For Ba4Hf1.056Zr2.944S12, $E_g$ = 1.88 eV. The valence and conduction bands of Tl2S are separated by 1.2 eV. Ba2BiInS5 possesses a band gap of 1.55 eV. What is the band gap of GeS? It is about 1.65 eV. Cu2FeSnS4 is a semiconductor with a band gap of 1.5 eV. It takes 1.4 eV to lift an electron across the band gap of NaZrCuS3.